Cu2BaSnSe4
Energy gap: 1.72 eV

Cs2Ga2Se5
Energy gap: 2.08 eV

Cu3PS3Se
Energy gap: 2.06 eV

AgIn5Se8
Energy gap: 1.1 eV